C16H22Br6F2N2Sn
Band gap: 2.58 eV

NiOOH
Band gap: 1.75 eV

SrAlSiH
Band gap: 0.63 eV

NH4H2PO4
Band gap: 6.8 eV

C4H8N2O3
Band gap: 4.95 eV

Ba1.8H2.6I
Band gap: 3.1 eV

Hf2Se3S
Band gap: 1.35 eV

HfS0.51Se1.49
Band gap: 1.35 eV

BaHf0.331Zr0.669S3
Band gap: 1.88 eV

HfRh
Band gap: 0 eV